Mg2Ge0.6Si0.4's band gap is 0.75 eV.

Consider barium digermanide, which has a band gap of approximately 1.0 eV.

What is the band gap of BeGeN2? It is around 4.9 eV.

The band gap in Cu1.92Zn0.98Ge0.18Si0.85Se4 amounts to 1.95 eV.

For LaNi2Ge2, the band gap is zero.

Cobalt orthogermanate (Co2GeO4) (Eg = 3.16 eV) is a wide-gap material.

The valence and conduction bands of K2FeGe3Se8 are separated by about 1.95 eV.

Cu2.10Zn1.02Ge0.77Si0.20Se4 is a semiconductor. Its band gap is approximately 1.41 eV.

CeCu2Ge2 has a band gap of 0 eV. It is a metal.

For Tl2GeS3, the band gap is approximately 2.3 eV.